SrPt2As2 has a band gap of 0 eV. It is a metal.

SrGeOS2 (E_g = 3.9 eV) is a wide-gap material.

With a band gap of 4.7 eV, SrGa2O4 is a wide-gap material.

E_g(SrSe) = 3.81 eV.

The valence and conduction bands of Sr2Ti0.6Mn0.4O4 are separated by 1.8 eV.

Another example is Sr2SnSe3F2, with a band gap of 2.24 eV.